For rhenium, the bandgap is zero. NbRe has no bandgap: it is a metal. Al6Re is a metal, with no bandgap. Take the bandgap of ReSi1.75 to be around 0.15 eV. Mo2Re has no bandgap: it is a metal. Re2B is a metal, with no bandgap.